Li₂CdSnSe₄ is a semiconductor whose band gap is 2.2 eV.

The band gap of Cd₄GeSe₆ is 1.77 eV.

Zn0.12Mn0.88Ga2Se4 possesses a band gap of about 2.65 eV.

The band gap of Li0.2Na0.8AsSe2 is 1.57 eV.